| Crystal | Bandgap (eV) |
|---|---|
| Gd2CCl2 | 0.39 |
| C10H8 | 5.0 |
| KC3 | 0 |
| C30H38N2O2S2 | 2.52 |